MnPSe₃ has a 2.27 eV band gap.

Mn₂Ga is a metal, with no band gap.

The band gap is 2.46 eV in Mn₃As₂H₂₆S₈N₁₀, against 1.4 eV in TbMn₂O₅.